LaGa2 is metallic, so its band gap is 0 eV. AgLaSiS4 (P21/c) is a wide-gap material with a band gap of approximately 3.33 eV. La5Ge3 is a metallic conductor, and has no band gap. The band gap of SrLaCuS3 is approximately 1.86 eV. La2NiO4 has a 4.0 eV band gap. The band gap of LaNi2 is 0 eV, as it is metallic. Fe2Ge2La has a band gap of 0 eV. It is a metal. LaS0.254Se0.746F has a band gap of 2.28 eV. Consider La2PbSe4, which has a band gap of around 1.26 eV. LaSn3 has no band gap: it is a metal.